Ca6SiGeO2
Bandgap: 0.84 eV

LaPdSi3
Bandgap: 0 eV

Sr3SiO
Bandgap: 0.84 eV

cadmium metasilicate (CdSiO3)
Bandgap: 5.1 eV

YCo9Si4
Bandgap: 0 eV

cerium monosilicide
Bandgap: 0 eV